Sm(OH)3 (P63/m) by measurement -> unit cell a = 6.37 Å, c = 3.68 Å
K6Be4C6O19 (R-3) by measurement -> unit cell a = 14.16 Å, c = 17.04 Å, 14.1 Å³ per atom
Cs4Cd(BiCl6)2 (R-3m, powder, 298 K) by measurement -> unit cell a = 7.59 Å, c = 37.24 Å
C6H15P2O10N3 (P21, 294 K) by measurement -> unit cell 9.3 Å³ per atom
Y2Mn2O7 (Fd-3m) by measurement -> unit cell a = 9.91 Å
C2HO4N3 (P21/c, 153 K) by measurement -> unit cell 11.5 Å³ per atom
H9C4SNO4 (Pc, 133 K) by measurement -> unit cell 9.7 Å³ per atom
La4Ti3O12 (R-3) by measurement -> unit cell a = 5.56 Å, c = 26.24 Å, 12.3 Å³ per atom
C26H12Br4FeS14 (P21/m, 298.1 K) by measurement -> unit cell a = 7.06 Å, b = 35.51 Å, c = 7.66 Å
Rb2NiH12Se2O14 (P21/c, 293 K) by measurement -> unit cell 11.6 Å³ per atom
NiSi (Pmmn, powder) by measurement -> unit cell a = 3.02 Å
TiTe (P63/mmc) by measurement -> unit cell a = 3.84 Å, c = 6.4 Å, 20.5 Å³ per atom